Cu₂ZnSiTe₄ and KYbSiS₄ have band gaps of 1.47 and 2.34 eV, respectively. Na₂In₂SiS₆ is a wide-gap material with a band gap of 3.27 eV. CdSiAs₂ has a 1.55 eV band gap. Na₈Si₄₆ is a metallic conductor, and has no band gap. TiSi has no band gap: it is a metal. Li₂In₂SiSe₆ has a band gap of 2.54 eV. Ir₄Sc₅Si₁₀ is a metal (E_g = 0 eV). Si₂Al₄O₄N₄ (E_g = 5.0 eV) is a wide-gap material. The accepted value for the band gap of Ag₂In₂SiSe₆ is 1.68 eV.